Table 9. Forbidden gap of some solids
Material	E_g (eV)
GdPdBi	0.08
potassium tetrabromopalladate(II)	1.82
UPdIn	0
CeAlPd	0